| Compound | Band gap (eV) |
|---|---|
| Pb3Zr5 | 0 |
| PbSe | 0.27 |
| Pb2MoO5 | 4.25 |
| PbBi2O6 | 1.92 |